How wide is the bandgap in Ga2GeSnSe6? It's 1.98 eV.

TaAgSe2O7 is a wide-gap material whose bandgap is 3.55 eV.

The bandgap of Tl0.8In0.8Sn0.2Se2 is 1.79 eV.

Ga2Se0.3Te2.7 exhibits a bandgap of 1.15 eV.